The band gap is 0 eV for SrCr2As2, 2.07 eV for RbSnAsS5, 0.9 eV for zinc monoarsenide, 1.51 eV for lithium zinc arsenide (LiZnAs), 0 eV for NdOs4As12 and 1.7 eV for Ga2.25As0.75Se2.25.